YSi3Ni is a metallic conductor, and has no energy gap.

YSi2 has no energy gap: it is a metal.

YCo9Si4 is a metallic conductor, and has no energy gap.

The accepted value for the energy gap of Ba3Y4O9 is approximately 5.59 eV.

Ir2Y3 has no energy gap: it is a metal.

For Y3Os4Ge13, the energy gap is zero.

YVO3 is known to have an energy gap of 1.7 eV.

Y3Sc2Al3O12 has an energy gap of 6.0 eV.

For YSe, the energy gap is zero.

YPO4 is an insulator. Its energy gap is approximately 8.1 eV.